| Compound | Eg (eV) |
|---|---|
| KV₃Sb₅ | 0 |
| Mo0.91W0.09Te2 | 0.98 |
| WS₂ | 1.35 |
| CsTaWO₆ | 3.5 |
| WB₂ | 0 |
| Li₂W₂O₇ | 4.03 |